UIr2Si2 is metallic, so its forbidden gap is 0 eV. Ni3Si is a metallic conductor, and has no forbidden gap. U3Si has no forbidden gap: it is a metal. For ZrSiS, the forbidden gap is zero. For SiC (α), the forbidden gap is 3.0 eV. Cr3Si has a forbidden gap of 0 eV. It is a metal. For LaIrSi, the forbidden gap is zero. It takes about 1.87 eV to lift an electron across the forbidden gap of Ag2PbSiS4. The forbidden gap of CFe2Si2Y2 is 0 eV, as it is metallic. How wide is the forbidden gap in MgSiO3? It's approximately 8.8 eV.